{"formula": "SrPb (Cmcm)", "source": "experimental", "unit cell": "a = 5.02 Å, b = 12.23 Å, c = 4.65 Å"}
{"formula": "Fe2H13C6NCl2O11 (Cc, 100 K)", "source": "experimental", "unit cell": "11.5 Å³ per atom"}